With a band gap of 3.54 eV, Li0.8Zn0.2Ge1.8Ga0.2N3 is a wide-gap material. Ba3Si6O12N2 ($E_g$ = 5.25 eV) is an insulator. CaTaO2N is characterized by a band gap of 2.4 eV. ZnCN2 is a wide-gap material with a band gap of 4.32 eV. For C24H66N6O3Bi3I17, $E_g$ = 1.59 eV. The band gap in C16H24Cl4CuN2 amounts to 2.53 eV.